Tricalcium tungstate ($E_g$ = 3.6 eV) is a wide-gap material.

Consider CuBi(WO₄)₂, which has an energy gap of about 1.8 eV.

Another example is tungsten diselenide, with an energy gap of 1.2 eV.

The energy gap of Pb₂WO₅ (C2/m) is about 3.9 eV.

Ti0.995V0.005O2 is a wide-gap material whose energy gap is 3.21 eV.

Consider CaV₂O₄, which has an energy gap of approximately 0.07 eV.

The energy gap in tetravanadium heptoxide (V₄O₇) amounts to approximately 0.15 eV.

Iron(III) vanadate is known to have an energy gap of 2.1 eV.

ScV0.4P0.6O4's energy gap is approximately 3.61 eV.

V₃Sb₂ is a metal ($E_g$ = 0 eV).